Ba2SrSc2Cu2S2O5 has a band gap of 3.12 eV.

What is the band gap of Cu1.10Ga1.09Ge0.91S4? It is 2.49 eV.

Going from Li2PbSiS4 to BS, the band gap rises from 2.51 eV to 3.1 eV.

The band gap of Yb2S3 is 2.38 eV.

The conduction band of BaSn2S5 lies 2.35 eV above its valence band.